Table 2. Band gap of some solids
Material	E_g (eV)
Pu2TeO2	0.65
Bi2Te1.5S1.5	0.2
LiGa0.55In0.45Te2	1.84
Ge8Sb2Te11	0.58